Q: What unit cell has been measured for TiFeH2 (P2/m)?
A: 7.8 Å³ per atom.